EuSe
Bandgap: 1.8 eV

EuZn2Sb2
Bandgap: 0.45 eV

EuPd2Sb2
Bandgap: 0 eV

CsEuBr3
Bandgap: 2.9 eV